| compound | value [Te fraction x], measured |
|---|---|
| ZnSe (F-43m, 295 K): Te fraction x on the Se sites at which the room-temperature band gap of ZnSe1-xTex, falling from that of ZnSe, reaches its minimum (approximate) | 0.7 |